composition, source, unit cell
"Cs2ZrCl6 (Fm-3m, powder, 12 K)", measured, a = 10.306 Å
"EuScCuS3 (Cmcm, powder)", measured, "a = 3.831 Å, b = 12.772 Å, c = 9.73 Å"
Co2Ti0.2Nb0.8Al (Fm-3m), measured, a = 5.938 Å
"C14H8S6 (P21/c, 298.1 K)", measured, b = 6.229 Å
BaCeC2O6F (R-3m), measured, "a = 5.072 Å, c = 38.46 Å, 12.98 Å³ per atom"
Hg3AsBrO4 (P213), measured, a = 8.461 Å
"Mg3Al2Si3O12 (Ia-3d, 100 K)", measured, "a = 11.441 Å, 9.36 Å³ per atom"
"Na2Mn3O7 (P-1, powder, 295 K)", measured, "a = 6.656 Å, b = 6.835 Å, c = 7.522 Å"
"CoNiSi (Pnma, powder)", measured, b = 3.718 Å
"H4C3NO (Pbcn, 173 K)", measured, "a = 8.334 Å, b = 11.605 Å, c = 6.706 Å, 9.01 Å³ per atom"
"LiZnAs (F-43m, powder)", measured, a = 5.939 Å
"Bi2S3 (Pnma, powder)", measured, a = 11.322 Å